| formula | value [K], measured |
|---|---|
| Mn2AlB2 (Cmmm): Upper Curie temperature (a ferromagnetic component appears on cooling the antiferromagnet) with 54% of the Mn replaced by Fe | 95 |
| NaFeAs (P4/nmm): Cluster spin-glass freezing temperature of NaFe1-xCuxAs with 48% of the Fe replaced by Cu (x = 0.48); the glass arises from defects in the Fe-Cu stripes and coexists with long-range antiferromagnetic order | 30 |